Reported measurements

| compound | value [muB per Cr], measured |
|---|---|
| LaCrO3 (Pm-3m, powder): Ordered Cr moment of G-type antiferromagnetic LaCrO3 in its rhombohedral R-3c phase, stabilised by 5.5 GPa, extrapolated to 0 K with a Brillouin fit (the moment itself, not a difference from the cubic phase) | 3 |